Table 6. Band gap of some solids
Material	Eg (eV)
chromium antimony trisulfide (CrSbS3)	0.9
Cr5Si3	0